{"formula": "C28H20N2O4 (C2/c, 123 K)", "source": "experimental", "unit cell": "a = 23.385 Å, b = 5.364 Å, c = 17.487 Å"}
{"formula": "MgTiO3 (R-3)", "source": "experimental", "unit cell": "a = 5.055 Å, c = 13.899 Å, 10.25 Å³ per atom"}